Take the energy gap of europium(II) telluride to be 2.0 eV.

How wide is the energy gap in iron ditelluride (FeTe2)? It's about 0.92 eV.

Rh2Te is a metal (E_g = 0 eV).

NaTePO5 has an energy gap of around 3.83 eV.

CsCuTeS3 possesses an energy gap of around 2.15 eV.

CdSe0.4Te0.6 is known to have an energy gap of 1.4 eV.